What is the band gap of YbGa5Co? It has none, as it is a metal. Ytterbium trialuminide is a metal, with no band gap. YbCu2Ge2 is a metal, with no band gap. What is the band gap of ytterbium? It has none, as it is a metal. The conduction band of Bi2YO4Cl lies 2.5 eV above its valence band. The band gap of yttrium monobismuthide (YBi) is 0 eV, as it is metallic.